Consider BaCu₃GaS₄, which has a bandgap of 2.2 eV.

HgEuSnS₄ is known to have a bandgap of 2.14 eV.